Experimental results

Na0.93Li0.07Al0.89Fe0.07Mn0.06As0.99O4.07H0.07F0.90 (C2/c, at 589 nm, greatest principal value) was studied experimentally, and its refractive index equals 1.685.
As measured, CuF2H4O2 (C2/m, powder, at 589 nm, greatest principal value) is found to have a refractive index of 1.534.